The band gap is 1.8 eV for Na2CuSbS3, 3.6 eV for sodium antimonate (NaSbO3), 0 eV for BaFe4Sb12 and 2.47 eV for Cs3Bi0.96Sb1.04Br9.